{"formula": "MnCoP (Pnma)", "source": "experimental", "unit cell": "a = 5.937 Å, b = 3.5 Å, c = 6.716 Å, 11.63 Å³ per atom"}
{"formula": "CaTiN2 (Pmmn, 293 K)", "source": "experimental", "unit cell": "a = 3.613 Å, b = 3.937 Å, c = 7.542 Å, 13.41 Å³ per atom"}
{"formula": "Cs2Hg2H2I4Br2O (Pc, 296 K)", "source": "experimental", "unit cell": "34.30 Å³ per atom"}
{"formula": "VPt (Pmma)", "source": "experimental", "unit cell": "c = 4.76 Å"}
{"formula": "Ti0.822Nb0.272Al0.906 (P4/mmm)", "source": "experimental", "unit cell": "c = 4.074 Å"}
{"formula": "YB2 (P6/mmm)", "source": "experimental", "unit cell": "a = 3.304 Å, c = 3.846 Å, 12.12 Å³ per atom"}
{"formula": "Fe0.5Ni0.5 (Fm-3m)", "source": "experimental", "unit cell": "a = 3.578 Å"}
{"formula": "CeIrGe3 (I4mm, 300 K)", "source": "experimental", "unit cell": "c = 10.024 Å"}